The conduction band of CdTm₂S₄ lies about 2.4 eV above its valence band. With a gap of about 0.14 eV, TaS₃ is a narrow-gap material. Take the gap of Cs₂SnS₁₄ to be around 2.44 eV. RuS₂ has a gap of 1.3 eV. Mg(ScS₂)₂ (E_g = 3.0 eV) is a semiconductor. For Cs₄GeP₄S₁₂, the gap is 3.1 eV.